Values from experiment

Measurements on Cu2As2O7 (C2/c, roughly, from the magnetic susceptibility, on a single crystal) yield a Néel temperature of 10 K.
Measurements on YMn6Ge6 (P6/mmm) yield a Néel temperature of 476 K.
By experiment, one obtains for Ce2RhSi3 (P-62c, roughly, by magnetisation and heat capacity, on a polycrystal) a Néel temperature of 7 K.
By experiment, one obtains for HoAl3 (R-3m, by magnetic susceptibility, on an arc-melted polycrystal) a Néel temperature of 9.8 K.
By experiment, one obtains for EuCd2Sb2 (P-3m1, by magnetic susceptibility, on a single crystal) a Néel temperature of 7.4 K.
Measurements on Er2Si2O7 (P21/c, by magnetic susceptibility, on a single crystal) yield a Néel temperature of 1.9 K.
By experiment, one obtains for NiBr2 (R-3m) a Néel temperature of 52 K.
By experiment, one obtains for Pr3RuO7 (Cmcm, by magnetometry and calorimetry, on single crystals) a Néel temperature of 54 K.
Measurements on CuSeO3 (P21/c, by magnetic susceptibility, on a single crystal) yield a Néel temperature of 8 K.
By experiment, one obtains for NiC2(SN)2 (C2/m, by magnetic susceptibility, on a powder) a Néel temperature of 54 K.
By experiment, one obtains for Sm (R-3m, where the hexagonal sites order) a Néel temperature of 106 K.
By experiment, one obtains for Er2Si2O7 (C2/m, by heat capacity, on a polycrystal) a Néel temperature of 2.3 K.
By experiment, one obtains for Eu5In2Sb6 (Pbam, by heat capacity, on a single crystal) a Néel temperature of 14 K.
Measurements on Np3Se5 (Pnma, by magnetic susceptibility, on crushed single crystals) yield a Néel temperature of 36 K.
By experiment, one obtains for La2MgIrO6 (P21/c) a Néel temperature of 12 K.
Measurements on BaFe2Se3 (Pnma, roughly, by neutron diffraction, on a powder) yield a Néel temperature of 255 K.
By experiment, one obtains for SmRuAsO (P4/nmm, of the Sm moments, from heat capacity, resistivity and susceptibility, on a polycrystal, for Sm) a Néel temperature of 4.5 K.
Measurements on CrAs (Pnma, on cooling, by electrical resistivity, on a single crystal) yield a Néel temperature of 263 K.
Measurements on Eu3In2P4 (Pnnm, by heat capacity, on a single crystal) yield a Néel temperature of 14 K.
Measurements on PrCuSb2 (P4/nmm, by heat capacity and magnetic susceptibility, on a single crystal) yield a Néel temperature of 5.2 K.
Measurements on UIn3 (Pm-3m, by magnetic susceptibility, on a single crystal) yield a Néel temperature of 88 K.
Measurements on RbVBr3 (P63cm, by susceptibility and torque measurements) yield a Néel temperature of 28 K.
By experiment, one obtains for TbTaO4 (C2/c, by heat capacity and magnetic susceptibility, on a polycrystal) a Néel temperature of 2.2 K.
Measurements on Br2CoO3Sb2 (P-1, roughly) yield a Néel temperature of 9 K.
By experiment, one obtains for CeInAg2 (Fm-3m, by neutron diffraction) a Néel temperature of 2.5 K.
Measurements on EuZn2P2 (P-3m1, by magnetic susceptibility, on a single crystal) yield a Néel temperature of 24 K.
By experiment, one obtains for MnC2(SN)2 (C2/m, from the magnetic susceptibility, on a powder) a Néel temperature of 28 K.
By experiment, one obtains for VBr2 (P-3m1, by neutron powder diffraction) a Néel temperature of 30 K.
Measurements on Y3MnAu5 (R-3, by magnetic susceptibility, on a polycrystal) yield a Néel temperature of 75 K.
Measurements on KFe2Se3 (Cmcm, roughly, by neutron diffraction, on a polycrystal) yield a Néel temperature of 250 K.
By experiment, one obtains for NaVGe2O6 (C2/c, from the magnetic susceptibility, on a powder) a Néel temperature of 18 K.
By experiment, one obtains for Sr3Fe2O5Br2 (I4/mmm, roughly, from the magnetic susceptibility, on a polycrystal) a Néel temperature of 540 K.